Some typical values of the forbidden gap are 2.36 eV for Cs2InAgBr6, 0.4 eV for Ga0.6In0.4Sb, 1.5 eV for LiInTe2, 0.64 eV for Ga0.938In0.062As0.059Sb0.941, 2.3 eV for KInSnS4, 0 eV for In0.75Tl0.25, 1.51 eV for CdIn2Se4 (α), 1.82 eV for ZnIn2Se4, 0 eV for Nb3In and 2.41 eV for HgGaInS4.